Al0.8Ga0.2Sb
Band gap: 1.49 eV

CsAl0.33W1.67O6
Band gap: 3.5 eV

Am
Band gap: 0 eV

Ar
Band gap: 14.2 eV

UAsSe
Band gap: 0 eV

ZnAs
Band gap: 0.9 eV

KTiAsO5
Band gap: 3.29 eV

In3As1.989P1.011
Band gap: 0.7 eV

As0.72P0.28
Band gap: 0.17 eV

In0.93Ga0.07As
Band gap: 0.48 eV